Mn₃AlN is a metal, with no energy gap.

Eu₂MnGe₂S₆O has a 2.34 eV energy gap.

The accepted value for the energy gap of Mn₂V₂O₇ is around 1.75 eV.

Mn(BiTe₂)₂ (E_g = 0.17 eV) is a narrow-gap material.